The band gap is 0 eV for PbS3Ta, 3.49 eV for Pb2Se2O7, 2.69 eV for PbVO2(SeO3)F, 2.99 eV for Pb5(VO4)3Cl, 2.5 eV for Pb2.2Sn0.8O4, 3.4 eV for CsPb2Br5, 3.4 eV for PbHfO3, 2.07 eV for RbPbPSe4, 1.5 eV for AgPbSbS3 and 1.75 eV for Sr2PbO4.